Values from experiment

## Ca(MnAs)2 (P-3m1): Approximate As fraction x in CaMn2(P1-xAsx)2 at which replacing As by P changes the magnetic ordering transition: the heat-capacity anomaly is broad, with a suppressed transition temperature, for x above about 0.35 (less than about 65% of the As replaced by P) and is a sharp peak for x below it; the change lies between x = 0.360 and x = 0.314
Experimental results
value: 0.35 As fraction x in CaMn2(P1-xAsx)2